Going from Li3AlP2 to Mg2PN3, the band gap rises from 2.75 eV to 5.0 eV. The band gap is 8.3 eV in Ca2P2O7, against 0.23 eV in AsP. In3As2P exhibits a band gap of about 0.7 eV. Co(SiP)3 has a wider band gap (1.46 eV) than CeFe4P12 (0.13 eV). How wide is the band gap in LuPO4? It's approximately 8.27 eV. It takes about 2.46 eV to lift an electron across the band gap of K2Ce(PO4)2. MnP4 (C2/c) has a band gap of about 0.28 eV.